Zr4Al3 has a forbidden gap of 0 eV. It is a metal. Ni21Zr8 is a metal, with no forbidden gap. ZrSiS has a forbidden gap of 0 eV. It is a metal. ZrB12 is a metal (Eg = 0 eV). For HfZr2, the forbidden gap is zero. Ge2Zr has no forbidden gap: it is a metal. Take the forbidden gap of BaZr0.92Fe0.08O3 to be around 3.2 eV. Ti0.75Zr0.25 is metallic, so its forbidden gap is 0 eV. ZrNi2Ga has a forbidden gap of 0 eV. It is a metal. The valence and conduction bands of SnZr0.58Ti0.42Se3 are separated by 0.78 eV.